Measurements on ZrRu (Pm-3m) yield a melting point of 2403 K.